Experimental results

According to lab measurements, C22F14 (P21/c, film, 10 nm, (100) face) has an electron affinity of 4.12 eV.
In the laboratory, ZnO (P63mc, surface, (000-1) face, wurtzite) shows an electron affinity of 4.1 eV.
In the laboratory, GaP (F-43m, (110) face) shows an electron affinity of 3.74 eV.
According to lab measurements, GaN (P63mc, film, (0001) face) has an electron affinity of 3.3 eV.
In the laboratory, GaN (P63mc, surface, (0001) face, wurtzite) shows an electron affinity of 2.9 eV.